| Crystal | E_g (eV) |
|---|---|
| Sm2O3 | 5.0 |
| SmPt3Si | 0 |
| CuSm3GeS7 | 2.29 |
| B4Rh4Sm | 0 |
| Sm(FeGe)2 | 0 |
| Sm2CuO4 | 1.2 |